How wide is the band gap in LaMg₆Ga₆S₁₆? It's around 3.0 eV.

Mg₃Sb₂ is a semiconductor whose band gap is about 0.82 eV.

NbMg₂ is a metal ($E_g$ = 0 eV).

Another example is Ba₂MgMoO₆, with a band gap of about 2.7 eV.

The band gap of MgBr₂ is 8.2 eV.

The valence and conduction bands of Mg3Sb1.1Bi0.9 are separated by around 0.24 eV.

For InMg₃, the band gap is zero.

LaMg₂ has a band gap of 0 eV. It is a metal.

Take the band gap of CsMg0.25W1.75O6 to be 3.5 eV.

Take the band gap of Mg₂CoH₅ to be about 2.0 eV.